It takes 0.84 eV to lift an electron across the bandgap of Ca₆SiGeO₂.

Ca is a metal (Eg = 0 eV).

Ca₅Bi₂(NH)₂ has a 0.94 eV bandgap.

For CaCuO₂, the bandgap is 1.5 eV.